Table 6. Band gap of some solids
Material	Eg (eV)
copper aluminum telluride	2.06
cuprous telluride (Cu2Te)	1.04
MgZn3Te4	2.4
Cd0.2945Hg0.7055Te	0.22